Band gap
- Cu3NaSn2O6: 2.2 eV
- CuGaSe0.75Te1.25: 1.44 eV
- MgCu2O3: 1.0 eV
- Cu2ZnSn0.1Ge0.9S4: 2.2 eV
- Nb8Cu2O21: 1.65 eV
- ScCuS2: 2.05 eV
- CuTlTe2: 0.9 eV
- SrCu2O2: 3.3 eV
- K2TiCu2S4: 2.04 eV
- copper scandium oxide (CuScO2): 3.5 eV